The bandgap of Cu6Ge6O24H12 is 3.76 eV.

Cu2SiS3 is characterized by a bandgap of 2.56 eV.